Laboratory data

composition, source, value [muB]
"Mn2P (P-62m, polycrystal): Size of the ordered moment per atom on the tetrahedral Mn(1) site in antiferromagnetic Mn2P, for two of every three Mn(1) atoms, the third having none (± 0.04 muB, so zero within error)", experimental, 0.01
"Ca2CoSi2O7 (P-421m, 2 K): Ordered moment per Co atom at 2 K in the collinear antiferromagnetic state (propagation vector zero, spins along <100>), from a single crystal; uncertainty 0.2 muB", experimental, 3.1
"Sr2Mn2O5 (Pbam, powder, 20 K): Magnitude of the ordered moment per Mn atom at 20 K, directed along b, in the antiferromagnetic state (mixed ferromagnetic and antiferromagnetic couplings within each ab plane, adjacent planes antiparallel)", experimental, 3.44
"Mn3Pt (Pm-3m): Moment per ordered Mn atom in the collinear antiferromagnetic F phase (doubled cell, one third of the Mn atoms without ordered moment) just above the first-order transition from the triangular phase at about 400 K", experimental, 3.3
"MnBi (P63/mmc, 5 K): Ordered moment per Mn atom in ferromagnetic MnBi (all Mn spins parallel, lying in the basal plane) at 5 K", experimental, 3.9
"Mn3Pt (Pm-3m, powder, 77 K): Ordered moment per Mn atom in the triangular (120°) antiferromagnetic state at 77 K (±0.3 muB)", experimental, 3
CaMnO3 (Pnma): Ordered magnetic moment per Mn atom in the G-type antiferromagnetic ground state of CaMnO3 (each Mn antiparallel to its six nearest Mn neighbours), experimental, 2.665
"Fe3Si (Fm-3m): Ordered moment of one Fe atom on the B site (4b, eight Fe nearest neighbours) in ferromagnetic D03 Fe3Si, parallel to the net magnetization", experimental, 2.4
"NiCO3 (R-3c, powder): Net weak ferromagnetic moment per Ni atom at low temperature, perpendicular to c, from canting of the antiferromagnetic order in which Ni planes alternate in sign", experimental, 0.372
"TmAgGe (P-62m, in the basal plane, 2 K): magnetization per Tm induced at 2 K by a 70 kG field along the in-plane easy axis (crystal-field-limited plateau of non-collinear moments, not full saturation)", experimental, 4.92
"Ru (P63/mmc, film): Approximate magnetic moment per magnetic Fe atom in short-period single-crystal Fe/Ru superlattices, with in-plane anisotropy; two Fe layers at the interface are magnetically dead", experimental, 1.7
"V3S4 (C2/m, powder, 1.9 K): Average ordered antiferromagnetic moment per cation in the fully occupied, V-rich MS2 layer at 1.9 K, in V3S4 with one third of the V replaced by Fe (FeV2S4)", experimental, 0.17